The energy gap of Cd0.9766Zn0.0234Te is approximately 1.51 eV.

ZnIn₂S₄ (hexagonal) (E_g = 2.29 eV) is a semiconductor.